Values from experiment

formula	melting point (lab-measured) [K]
NaGd(WO4)2 (I41/a)	1526
Au (Fm-3m)	1337
RuAl (Pm-3m)	2306
LaZn (Pm-3m)	1088
CuBr (Im-3m)	765
SnSe2 (P-3m1)	923
La3Ga5SiO14 (P321)	1743
Ho2S3 (P21/m, polycrystal)	1970